Table 7. Forbidden gap of some solids
Material	Eg (eV)
Y₂O₃	5.6
YZnAsO	1.9